Tl2Au4S3 possesses a band gap of 1.63 eV. CuLaPbS3 has a band gap of approximately 1.5 eV. P2Pd3S8 is a semiconductor. Its band gap is about 2.12 eV. Sr2ScO3CuS has a wider band gap (3.17 eV) than mercury(II) sulfide (HgS) (2.0 eV). LuMo6S8 is metallic, so its band gap is 0 eV.